Li₂ZnGeSe₄ is a semiconductor whose band gap is 2.5 eV. The band gap of SrPt₄Ge₁₂ is 0 eV, as it is metallic. EuPt₄Ge₁₂ is a metallic conductor, and has no band gap. The conduction band of CsSn0.66Ge0.34Br3 lies 1.9 eV above its valence band.